Values from experiment

La2Ti2O7 (P21) by measurement -> unit cell 12.65 Å³ per atom
CsGd2Ag3Te5 (Cmcm, 293 K) by measurement -> unit cell a = 4.552 Å, b = 16.255 Å, c = 18.552 Å, 31.20 Å³ per atom
PaCl5 (C2/c) by measurement -> unit cell a = 7.97 Å, b = 11.35 Å, c = 8.36 Å
OsS2 (Pa-3) by measurement -> unit cell a = 5.64 Å, 14.95 Å³ per atom
Cs3Cu3Cl7.6Br0.4OH (P21/c, monoclinic, 173 K) by measurement -> unit cell a = 13.452 Å, b = 9.736 Å, c = 13.693 Å
OsCl4 (Cmmm) by measurement -> unit cell a = 7.929 Å, b = 8.326 Å, c = 3.56 Å
In0.956Cd0.044 (I4/mmm) by measurement -> unit cell c = 4.823 Å
MnCr2O4 (Fd-3m) by measurement -> unit cell a = 8.437 Å, 10.72 Å³ per atom
GdBe2B5O11 (Pna21, 293 K) by measurement -> unit cell a = 25.784 Å, b = 4.345 Å, c = 6.689 Å, 9.86 Å³ per atom
NdMn6Ge6 (P6/mmm, 30 K) by measurement -> unit cell a = 5.232 Å
AlH14C5NCl2 (P212121, 150 K) by measurement -> unit cell a = 6.254 Å, b = 10.333 Å, c = 15.131 Å, 10.63 Å³ per atom
Sb2S3 (Pnma) by measurement -> unit cell a = 11.311 Å, b = 3.836 Å, c = 11.229 Å, 24.36 Å³ per atom
NaBiF6 (R-3, powder) by measurement -> unit cell a = 5.47 Å
C5H10O6N2 (P21, 80 K) by measurement -> unit cell 9.01 Å³ per atom
HoHTe (P-6m2) by measurement -> unit cell a = 3.981 Å
EuGa4 (I4/mmm) by measurement -> unit cell a = 4.42 Å, c = 10.72 Å, 20.94 Å³ per atom
CsCr0.98Al0.02F4 (P-62m, doped, hexagonal triangular spin tube, 10 K) by measurement -> unit cell a = 9.569 Å, c = 3.851 Å
LiCrSi2O6 (P21/c, powder, monoclinic pyroxene, low-temperature, 2 K) by measurement -> unit cell a = 9.512 Å, b = 8.571 Å, c = 5.223 Å
AlN (P63mc, film) by measurement -> unit cell a = 3.12 Å
Sr2Nb5O9 (P4/mmm, 293 K) by measurement -> unit cell a = 4.141 Å, c = 12.044 Å, 12.91 Å³ per atom
Zr7Ni10 (Cmce, 293 K) by measurement -> unit cell a = 12.381 Å, b = 9.185 Å, c = 9.221 Å, 15.42 Å³ per atom
FeH16C6N4O2 (P21/c, 295 K) by measurement -> unit cell 9.72 Å³ per atom
Ba4Bi2O (I4/mmm, 298 K) by measurement -> unit cell c = 18.625 Å
Na2Te4O9 (Pccn, 298 K) by measurement -> unit cell a = 10.454 Å, b = 16.317 Å, c = 10.887 Å, 15.48 Å³ per atom